composition	value (measured) [GPa]
Fe2O3 (Pna21, nanostructure, epsilon to epsilon-prime): onset of isosymmetric volume collapse, epsilon to epsilon-prime	27
CaO (Fm-3m, powder, 295 K): Zero-pressure bulk modulus of CsCl-type (B2, Pm-3m) CaO at 295 K, 140 ± 20 GPa from a fit to high-pressure volumes with K' fixed at 4; rocksalt CaO has 125 GPa (K' fixed at 3.6) in the same study	140